The band gap is 1.6 eV for cesium hexabromopalladate (Cs2PdBr6), 0 eV for Nb2PdS5, 0.4 eV for palladium diselenide (PdSe2), 0 eV for ThPd2B2C, 0 eV for TaPdTe5, 0 eV for UPdIn, 0 eV for Pd3Ag2S, 1.4 eV for palladium phosphide sulfide, 0 eV for LaPd2Ge2 and 0 eV for polonium (Po).